Ba3In2O6
Band gap: 2.8 eV

Ta3Be2
Band gap: 0 eV

RhBe2
Band gap: 0 eV

CrBe12
Band gap: 0 eV

NbBe2
Band gap: 0 eV

BeO
Band gap: 10.6 eV

LaBe13
Band gap: 0 eV

Zn0.59Be0.41Se
Band gap: 3.64 eV

CeBe13
Band gap: 0 eV

ZrBe13
Band gap: 0 eV